| Crystal | Eg (eV) |
|---|---|
| PbIn6Te10 | 1.08 |
| U2Pt2In | 0 |
| InN | 0.7 |
| BaCu3InS4 | 2.02 |
| Eu3In2P4 | 0.5 |
| Yb3In3Ge2Au | 0 |
| Ba5In4Te4S7 | 2.13 |
| URhIn5 | 0 |
| GaInP2 | 1.9 |
| InGaZnO4 | 3.5 |